DyNbO4 is a wide-gap material with a forbidden gap of 4.93 eV.

How wide is the forbidden gap in K2Ti6O13? It's approximately 3.5 eV.

The forbidden gap of Tl2O3 is 1.4 eV.

ScPO4 exhibits a forbidden gap of around 7.2 eV.